Consider Tl3PS4, which has an energy gap of around 2.2 eV. $E_g$(TlSbS2) = 1.56 eV. Take the energy gap of TlFeTe2 to be 0.42 eV. For TlSbP2S6, $E_g$ = 2.34 eV. The energy gap of HgTlS2 is 1.28 eV. Tl2S's energy gap is around 1.2 eV.